Mg2As2O7 (C2/m, powder): Frequency of the new infrared band that appears when P replaces As in Mg2As2O7, assigned to the symmetric P-O-As bridge stretch of mixed PAsO7 ions, with 20% of the As replaced by P (absent in both end members) by measurement -> value 660 cm-1
HfN (Fm-3m): Lower acoustic-band Raman peak (transverse Hf vibrations near the zone boundary) under 32 GPa of compression without a pressure medium; up from 125 cm-1 at zero pressure by measurement -> value 149 cm-1
MgF2 (P42/mnm, 300 K): Frequency of the Ag soft Raman mode of CaCl2-type (Pnnm) MgF2 at 9.9 GPa and 300 K, just after the change from rutile (the mode's own frequency, not a shift) by measurement -> value 58 cm-1
CdSe (F-43m, 300 K): Main TO phonon frequency of zincblende Cd1-xZnxSe at x = 0.89 (205.4 cm-1 in pure ZnSe; it rises with Zn content) by measurement -> value 201.6 cm-1
WSe2 (P63/mmc, film, 1 layer, 5 K): Raman frequency of the lower of the two peaks into which the out-of-plane A1' mode of monolayer WSe2 (250 cm-1 without Te) splits when 4% of the Se is replaced by Te, at 5 K by measurement -> value 244 cm-1
ZrN (Fm-3m): Frequency of the optical band in the density-of-states-like Raman spectrum of ZrN compressed to 27 GPa, up from 506 cm-1 at 0.2 GPa (no pressure medium) by measurement -> value 547 cm-1
HgTe (F-43m, 300 K): Frequency (not a shift) of the strongest component of the HgTe-like TO phonon band in Hg1-xCdxTe with x = 0.70, at 300 K by measurement -> value 131.5 cm-1
Ga2O3 (R-3c, 77 K): Wavenumber of a second O-H stretching line in alpha-Ga2O3 implanted with about 1e20 H per cm3, at 77 K. It comes from a separate centre, tentatively a Ga vacancy holding more than one H, not from H on an O site by measurement -> value 3331 cm-1
Sn (I41/amd, 300 K): Frequency of the B1g Raman mode (optical phonon along c) of β-Sn compressed to 10.86 GPa at 300 K, up from 40.0 cm-1 at 0 GPa by measurement -> value 52.1 cm-1
ZnTe (F-43m): Approximate splitting of the Be-Te transverse optical Raman doublet in Zn0.89Be0.11Te at ambient pressure: the stronger upper mode (Zn-like surroundings) minus the weaker lower mode (Be-like surroundings) by measurement -> value 20 cm-1
MnF2 (P42/mnm): Impurity-host exchange integral J1' between an isolated Ni2+ impurity on a Mn site in antiferromagnetic MnF2 and its nearest Mn neighbours (along c, same sublattice), fitted to five measured impurity magnon frequencies; negative is antiferromagnetic; dilute limit by measurement -> value -1.1 cm-1
ZnTe (F-43m, 300 K): Raman frequency of the Zn-Te transverse optical mode with 9% of the Zn replaced by Mg (x = 0.09), at 300 K; lower than the 176 cm-1 that the source gives for pure ZnTe by measurement -> value 172 cm-1
GaN (P63mc, 80 K): Wavenumber of the infrared-active local vibrational mode assigned to the C acceptor on the N site, at 8.8e18 cm-3 carbon by measurement -> value 777.5 cm-1
HgTe (F-43m, 300 K): Frequency (not a shift) of the strongest component of the HgTe-like TO phonon band in Hg1-xCdxTe with x = 0.28, at 300 K by measurement -> value 121.5 cm-1
CdSe (F-43m, 300 K): LO phonon frequency of zincblende Cd1-xZnxSe at x = 0.75 (252.2 cm-1 in pure ZnSe; it rises with Zn content) by measurement -> value 242.1 cm-1
MoWSe4 (P-6m2, powder): Position of the highest of three broad Raman bands in Mo0.5W0.5SSe, i.e. with half of the Se replaced by S (x = 0.5); an approximate absolute frequency, not a shift by measurement -> value 400 cm-1
NiO (R-3m, film, 15 K): Frequency at about 15 K of the lower TO phonon of NiO (polarised along the antiferromagnetic [111] axis) under 0.48% biaxial tensile strain in the cubic (001) plane; a relaxed film gives 392.8 cm-1 by measurement -> value 373.2 cm-1
SrTiO3 (Pm-3m, film): Approximate position of the higher of two infrared reflectance features of (SrTiO3)n/(CaTiO3)n superlattices that remain after subtracting a fitted mix of SrTiO3 and CaTiO3 film spectra, ascribed to Ti-O vibrations at the interfaces by measurement -> value 560 cm-1
Bi (R-3m, 295 K): Raman frequency of the lower of two Sb-induced modes (assigned by the authors to Sb-Sb Eg) with 15% of the Bi replaced by Sb, at room temperature by measurement -> value 119.98 cm-1
GaAs (P63mc, nanostructure): E1(LO) phonon frequency of a wurtzite GaAs nanowire at the greatest uniaxial (not biaxial) compression along c, the compressive end of a strain range stated as ±2% and inferred from a k·p fit, up from 289.2 cm-1 unstrained, at room temperature by measurement -> value 292.2 cm-1
ScVO4 (I41/amd, powder): Energy of the photoluminescence excitation edge of ScVO4 with 2% of the Sc replaced by Bi, at room temperature. It lies below the 29800 cm-1 quoted for the fundamental excitation of undoped ScVO4, and is assigned to a Bi3+ 1S0-3P1 transition beside an oxygen vacancy rather than to the host band gap by measurement -> value 26040 cm-1
SiO2 (P3121): Frequency of the second-lowest A1 Raman line of alpha-quartz with 93.3% of Si replaced by Ge, at room temperature; down from 353.6 cm-1 in pure SiO2, and above the 261.1 cm-1 of pure GeO2 by measurement -> value 265.1 cm-1
WS2 (P63/mmc, film, 1 layer): Redshift of the in-plane E2g Raman mode of monolayer WS2 on doping with about 11.5 at% Er (EDX), relative to undoped WS2; positive means a lower frequency by measurement -> value 1.82 cm-1
C24H12 (P21/c): Frequency of the higher of two Bg Raman lattice modes that appear when coronene is compressed to 0.26 GPa and turns from the gamma to the beta polymorph (both P21/n) by measurement -> value 76.8 cm-1
TePb (Fm-3m): Approximate wavenumber of the local vibrational mode of dilute Ni (1e19 per cm3) in PbTe by measurement -> value 180 cm-1
ZrN (Fm-3m): Frequency of the optical band in the density-of-states-like Raman spectrum of ZrN compressed to 32 GPa, up from 506 cm-1 at 0.2 GPa (no pressure medium) by measurement -> value 552 cm-1
ZrN (Fm-3m): Frequency of the upper (longitudinal) acoustic peak in the density-of-states-like Raman spectrum of ZrN compressed to 9.4 GPa, up from 232 cm-1 at 0.2 GPa (no pressure medium) by measurement -> value 243 cm-1
InP (F-43m): Zone-centre TO phonon wavenumber of InP doped with S to 1.7-1.9e18 carriers per cm3, down from 306.9 cm-1 in undoped InP measured alongside (errors 0.5 and 0.3 cm-1) by measurement -> value 305.8 cm-1
GaP (F-43m): Frequency of the local vibrational mode of dilute 11B on a Ga site in GaP, lying above the host's phonon bands by measurement -> value 570 cm-1
Cs2TeCl6 (Fm-3m): Raman frequency of the T2g bending mode of the Te-halogen octahedron with all Cl replaced by Br (Cs2TeBr6), down from 140 cm-1 in pure Cs2TeCl6 by measurement -> value 92 cm-1
TiO2 (P42/mnm, powder): Raman A1g mode frequency of rutile TiO2 doped with 1.5% Sb, raised from 610 cm-1 in the undoped sample by measurement -> value 614 cm-1
CdAs2 (I4122, 295 K): Largest shift of an infrared-active phonon frequency (E perpendicular to c, room temperature) when 6% of the Cd in CdAs2 is replaced by Zn (CdAs2 to Cd0.94Zn0.06As2); size only, as the source gives neither the sign nor which mode it is by measurement -> value 2.6 cm-1